ThS has a band gap of 0 eV. It is a metal.

Pt₅Th is a metal, with no band gap.

The band gap of Pb₃Th is 0 eV, as it is metallic.

For Th, the band gap is zero.